Band gap
- AsP: 0.23 eV
- RhAsSb: 0.4 eV
- antimony arsenide: 0 eV
- platinum diarsenide: 0.5 eV